Laboratory data

- Mn2GaCo (F-43m, film, 5 nm, 295 K): Uniaxial magnetocrystalline anisotropy constant Ku at room temperature induced by biaxial compressive (001) strain to c/a = 1.04 in a Ga-rich Mn1.7CoGa1.3 film (positive means the easy axis is along the film normal). Ku rises with c/a: value (lab-measured) 1.6 1e5 J/m3